How wide is the energy gap in HgIn₂Te₄? It's 0.86 eV.

Hg₄Na is metallic, so its energy gap is 0 eV.

BaHgSnS₄ possesses an energy gap of 2.77 eV.

The conduction band of HgGa₂S₄ lies around 2.84 eV above its valence band.

Consider AgHgPS₄, which has an energy gap of 2.63 eV.

The conduction band of HgI lies about 2.37 eV above its valence band.

The energy gap of Hg₃Se₂Cl₂ is 3.2 eV.

For BaHgSnSe₄, the energy gap is 1.98 eV.

Hg₃In₂Te₆ is a semiconductor whose energy gap is 0.72 eV.

Cs₂HgGe₃S₈ has an energy gap of 3.27 eV.